Another example is CaMg2N2, with a gap of about 3.2 eV.

With a gap of approximately 0.16 eV, MgAgSb is a narrow-gap material.

MgMoO4 possesses a gap of 4.97 eV.

Mg2NiH4 (E_g = 1.68 eV) is a semiconductor.

TlMg is a metal, with no gap.

The gap of Mg3N2 (2.8 eV) is narrower than that of Lu2O3 (5.5 eV).

LuNi4P2 is a metallic conductor, and has no gap.

Another example is Lu3NbO7, with a gap of 3.8 eV.

The gap in La3LuSe6 amounts to 1.26 eV.